Measured properties

Q: What magnetic order has been measured for EuPd2Si1.6Ge0.4 (I4/mmm, tetragonal ThCr2Si2 type)?
A: antiferromagnetic.

Q: What magnetic order has been measured for Mn2VGa (Fm-3m, with the Mn moments opposite to those of V, by neutron diffraction)?
A: ferrimagnetic.

Q: What magnetic order has been measured for Al2Pd5Pu (I4/mmm, by magnetisation, heat capacity and resistivity, at low temperature)?
A: antiferromagnetic.

Q: What magnetic order has been measured for Sc(MnSn)6 (P6/mmm, in a flat spiral of ferromagnetic (001) layers, at 2 K, by neutron diffraction)?
A: antiferromagnetic.

Task: give the experimental result for CeNi (Cmcm).
Answer: magnetic order none

Q: What magnetic order has been measured for TbSi2Rh2 (I4/mmm, of the Tb moments, with ferromagnetic sheets normal to c coupled antiferromagnetically, at low temperature, for Tb)?
A: antiferromagnetic.

Q: What magnetic order has been measured for HoCo2Si2 (I4/mmm, of the Ho moments, in ferromagnetic layers of alternating direction, at 4.2 K, by neutron diffraction, on a powder, for Ho)?
A: antiferromagnetic.

Task: give the experimental result for AlCeRu (Pnma, down to 2 K, by magnetic susceptibility).
Answer: magnetic order none